Table 5. Gap of some solids
Material	E_g (eV)
CaAs3	0.17
NaSn2As2	0
SrPtAs	0
As4S4	2.5
Ba2As2S5	2.02
As2S3	2.5